Some typical values of the bandgap are 0 eV for Ba₃Ir₄Ge₁₆, 1.03 eV for Ba₃Fe₂O₅Cu₂S₂, 1.7 eV for barium orthoplumbate, 3.75 eV for BaGa₂SiS₆, 3.54 eV for LiBa₂GaS₄ and 1.5 eV for BaFe₂(PO₄)₂.